Ag₂BaSiS₄ possesses a band gap of 2.2 eV.

The band gap in Ca₂Si amounts to 0.9 eV.

The valence and conduction bands of BaSiN₂ are separated by approximately 4.1 eV.

YSi₃Ni is a metal ($E_g$ = 0 eV).

EuCo₂Si₂ is a metal ($E_g$ = 0 eV).

Be₃Al₂Si₆O₁₈ is known to have a band gap of approximately 8.9 eV.

K₂SiF₆ has a wider band gap (9.6 eV) than Ba₃Si₆O₁₂N₂ (5.25 eV).

Ba₃SiSe₅ has a band gap of 2.58 eV.

Si₃(BiO₃)₄ possesses a band gap of 4.35 eV.